With an energy gap of 4.16 eV, CaSiN2 (orthorhombic) is a wide-gap material. Going from copper tetracyanonickelate to LiGe2N3, the energy gap rises from 2.7 eV to 4.16 eV. The accepted value for the energy gap of AgH3C4IN is about 2.92 eV. The energy gap of Li0.95Zn0.05Ge1.95Ga0.05N3 (3.81 eV) is narrower than that of Sr2Si5N8 (4.68 eV). With an energy gap of around 1.75 eV, Zr2.86N3.52O0.48 is a semiconductor. Aluminium nitride is known to have an energy gap of about 6.2 eV. NaH4C3N3O4 is an insulator whose energy gap is 5.06 eV. How wide is the energy gap in calcium tantalum oxynitride? It's 2.4 eV.